Table 7. Band gap of some solids
Material	$E_g$ (eV)
Sr2CaTeO6	3.75
Ba0.4Sr0.6Nb2O6	3.35